Measured properties

NaI (Fm-3m, 300 K) by measurement -> linear thermal expansion coefficient 46 10⁻⁶/K
Ba2DyNbO6 (Fm-3m, polycrystal, 97% dense, 295 K) by measurement -> linear thermal expansion coefficient 7.8 10⁻⁶/K
BaGa2GeS6 (R3, along c, 300 K) by measurement -> linear thermal expansion coefficient 6.9 10⁻⁶/K
BaZrO3 (Pm-3m, powder, cubic perovskite, 295 to 1150 K) by measurement -> linear thermal expansion coefficient 7.1 10⁻⁶/K
Zr2Co0.583Ni0.417 (I4/mcm, in the basal plane, 303 to 573 K) by measurement -> linear thermal expansion coefficient 14 10⁻⁶/K
PtSn4 (Aea2, along a, 298 K) by measurement -> linear thermal expansion coefficient 13 10⁻⁶/K
Ca1.017Mg0.916Fe0.070Mn0.006Zn0.001Si0.995O4 (Pnma, along c, 298 K) by measurement -> linear thermal expansion coefficient 5.8 10⁻⁶/K
LiNbO3 (R3c, in the basal plane, 303.15 to 767.15 K) by measurement -> linear thermal expansion coefficient 17 10⁻⁶/K
CaF2 (Fm-3m, 295 K) by measurement -> linear thermal expansion coefficient 20 10⁻⁶/K
Bi2WO6 (Pca21, powder, along a, 298 K) by measurement -> linear thermal expansion coefficient 9.2 10⁻⁶/K
Te (P3221, along c, 293 K) by measurement -> linear thermal expansion coefficient -2.3 10⁻⁶/K
FeSi (P213, polycrystal, 273 K) by measurement -> linear thermal expansion coefficient 16 10⁻⁶/K
BeO (P63mc, polycrystal, 293 K) by measurement -> linear thermal expansion coefficient 5.5 10⁻⁶/K
KCl (Fm-3m, 300 K) by measurement -> linear thermal expansion coefficient 37 10⁻⁶/K
MgF2 (P42/mnm, 295 K) by measurement -> linear thermal expansion coefficient 11 10⁻⁶/K
KGd(WO4)2 (C2/c, powder, along c, 298 to 773 K) by measurement -> linear thermal expansion coefficient 23 10⁻⁶/K
Cu (Fm-3m, 298 K) by measurement -> linear thermal expansion coefficient 16 10⁻⁶/K
IrSi (Pnma, powder, along b, 298 to 1373 K) by measurement -> linear thermal expansion coefficient 29 10⁻⁶/K
Na3H(SO4)2 (P21/c, powder, 298 to 523 K) by measurement -> linear thermal expansion coefficient 27 10⁻⁶/K
IrSi (Pnma, powder, along a, 298 to 1373 K) by measurement -> linear thermal expansion coefficient 3.2 10⁻⁶/K
LaPO4 (P21/c, polycrystal, 293 to 1273 K) by measurement -> linear thermal expansion coefficient 10 10⁻⁶/K
V2AlC (P63/mmc, polycrystal, 298 to 1473 K) by measurement -> linear thermal expansion coefficient 9.4 10⁻⁶/K
Hf4TaC5 (Fm-3m, 87% dense, 298 to 2273 K) by measurement -> linear thermal expansion coefficient 7.6 10⁻⁶/K
FeHO2 (Pmn21, 300 K) by measurement -> linear thermal expansion coefficient 8.7 10⁻⁶/K